Table 8. Bandgap of some solids
Material	Eg (eV)
TaPbS2	0
K2SnAs2S6	1.89
HoMo6S8	0
AgIn5S8	1.8